formula	band gap (experimental) [eV]
MnGa2S4 (I-4, spectroscopic ellipsometry, in the basal plane)	3.47
InSb2Se4Br (C2/m, UV-vis diffuse reflectance)	1.35
InCuTe2 (I-42d)	0.96
Cs4MnSb2Cl12 (R-3m, powder, <111> layered vacancy-ordered double perovskite, UV-vis absorption)	2.98
Mg(ScSe2)2 (Fd-3m, powder, optical absorption)	2.3
Zn0.56Cd0.44O (P63mc, film, optical absorption edge)	2.35
Ca(ZnSb)2 (P-3m1, polycrystal, thermal gap from the Seebeck maximum (Goldsmid-Sharp))	0.26
Sb2S2.58Se0.42 (Pnma, orthorhombic stibnite-type alloy, UV-vis-NIR transmission)	1.53
CuInS2 (I-42d, chalcopyrite, spectroscopic ellipsometry, 300 K)	1.53
HfS2 (P-3m1, an indirect gap, at 20 K, by optical transmittance and thermoreflectance, on a single crystal)	2.06
CuPb13Sb7S24 (Pmn21, powder, diffuse reflectance absorption edge)	1.44
RbBr (Fm-3m, at an uncertain temperature)	7.5
Nd2Ir2O7 (Fd-3m, pyrochlore, optical conductivity, 5 K)	0.04
AgIn5Te8 (P-42m, optical)	1.11
SbSBr (Pnma)	2.2
Ag2Se (P212121)	0.15